Band gap
- RbH3(SeO3)2: 4.84 eV
- Zn2BHO4: 5.33 eV
- BaTeH2(OF2)2: 5.9 eV
- Ba1.812H2.618Br: 3.1 eV
- LaH3: 1.87 eV
- Cs2HgSe2(H2O)2: 2.4 eV